Experimental results

Experiments find that InAs0.5P0.5 (F-43m, 300 K) has a unit cell of a = 5.97 Å.